The bandgap of GePb4Se5 is 0.35 eV. NaK3Sn3Se8 is a semiconductor whose bandgap is 2.2 eV. Take the bandgap of RbH3(SeO3)2 to be 4.84 eV. In1.2Ga0.8HgSe4 ($E_g$ = 1.79 eV) is a semiconductor. NaZrCuSe3 has a 1.0 eV bandgap. For triiron tetraselenide, the bandgap is zero.